Table 9. Gap of some solids
Material	$E_g$ (eV)
Cd₂P₃I	1.74
CeMg₂Cu₉	0
CePt	0
CeIr₅	0